Values from experiment

[measured] Sr0.95Pr0.05TiO3 (Pm-3m, doped, cubic perovskite, 300 K): unit cell = a = 3.9 Å